AgMo₆Se₈
Forbidden gap: 0 eV

GaSe
Forbidden gap: 2.05 eV

NbCu₃Se₄
Forbidden gap: 2.14 eV

RbH₃(SeO₃)₂
Forbidden gap: 4.84 eV

HfS0.4Se1.6
Forbidden gap: 1.35 eV

SnS0.83Se1.17
Forbidden gap: 1.53 eV

TiSe₂
Forbidden gap: 0.08 eV

Tl₂In₂SeS₃
Forbidden gap: 2.19 eV

CuInSe₂
Forbidden gap: 1.02 eV

Tl0.8In0.8Sn0.2Se2
Forbidden gap: 1.79 eV